Band gap
- BaSn₅: 0 eV
- PbSnF₄: 3.5 eV
- SnSe: 0.9 eV
- CsBa₂SnS₄Cl: 2.6 eV
- Cu₂NiSnSe₄: 1.1 eV
- SnZrSe₃: 1.07 eV
- Ca₂Sn: 0.9 eV
- Sn₄Se₃S: 0.94 eV
- Sr₂Si₅N₈: 4.68 eV
- Sr₂SnS₅: 2.38 eV